Cu₂MgSn₃S₈ is characterized by a band gap of 1.65 eV. For MgBi₂O₆, Eg = 1.8 eV. Al₂Mg₃ has no band gap: it is a metal. CeMg₃ has a band gap of 0 eV. It is a metal. What is the band gap of MgY₂S₄? It is approximately 2.38 eV. With a band gap of 4.28 eV, MgTa₂O₆ is a wide-gap material.